Cd2GeO4 (Pnma, taken as an indirect transition, at an unstated temperature, from photoelectrolysis spectra) | measured | optical gap 3.15 eV
Sn3N4 (Fd-3m, film, optical absorption onset) | measured | optical gap 1.6 eV
HfGeTe4 (Cmc21, assuming an indirect gap, at room temperature, from a Tauc plot of absorption) | measured | optical gap 0.6 eV
MnFe2O4 (Fd-3m, nanostructure, 6 nm, diffuse reflectance) | measured | optical gap 1.5 eV
SmN (Fm-3m, give or take 0.1, at an unstated temperature, by optical reflection and transmission, on a polycrystalline film) | measured | optical gap 1.3 eV
WSSe (P3m1, film, 1 layer, photoluminescence band centre) | measured | optical gap 1.84 eV
Ce2O3 (P-3m1, at an unstated temperature, on a single crystal) | measured | optical gap 2.4 eV
K2PdC2 (P-3m1, at the absorption edge's inflection point, at an unstated temperature, by diffuse reflectance, on a powder) | measured | optical gap 2.55 eV